AgGaS2 exhibits a gap of 2.7 eV.

The valence and conduction bands of AgBiO3 are separated by 0.87 eV.

AgGaSiSe4's gap is about 2.63 eV.

The conduction band of Ag2ZrF2(SeO3)2 lies around 3.12 eV above its valence band.

Ag2F is a metal, with no gap.

The gap of Ag is 0 eV, as it is metallic.

The valence and conduction bands of AgBi(PS3)2 are separated by 1.7 eV.

Another example is Ag2Te, with a gap of approximately 0.06 eV.

For Ag2BaSnSe4, the gap is 1.42 eV.

Ag2SeO3 is a wide-gap material with a gap of 3.72 eV.